SrP2 is a semiconductor whose bandgap is around 1.3 eV.

Tungsten diphosphide has no bandgap: it is a metal.